Elemental ruthenium is a metal (E_g = 0 eV).

RuS1.90 possesses a forbidden gap of 1.25 eV.

For LuRuB2, the forbidden gap is zero.

Take the forbidden gap of Al2Ru to be approximately 0.3 eV.

What is the forbidden gap of CeRhAl4Si2? It has none, as it is a metal.

YRh3B has a forbidden gap of 0 eV. It is a metal.

Ge3Rh5 is a metal, with no forbidden gap.

NbRh is a metal (E_g = 0 eV).

RhSn2 has no forbidden gap: it is a metal.

The forbidden gap of RhGe4 is 0 eV, as it is metallic.